| Material | Eg (eV) |
|---|---|
| V₃Ni | 0 |
| NpOs₂ | 0 |
| NpPt₃ | 0 |
| NpIr₂ | 0 |
| BaFe₂(PO₄)₂ | 1.5 |
| SrIrO₃ | 0 |